| Material | $E_g$ (eV) |
|---|---|
| cadmium orthogermanate (Cd₂GeO₄) | 3.15 |
| Cd(SbO₃)₂ | 3.48 |